Experimental results

In the laboratory, SrMoO4 (I41/a, at 1800 nm, in the basal plane) shows a refractive index of 1.866. In the laboratory, ScAlMgO4 (R-3m, at 589 nm, YbFe2O4 type, in the basal plane) shows a refractive index of 1.8409. According to lab measurements, Rb2PtCl6 (Fm-3m, powder, at 589 nm) has a refractive index of 1.817. According to lab measurements, Na2SO4 (Fddd, at 589 nm, least principal value) has a refractive index of 1.469.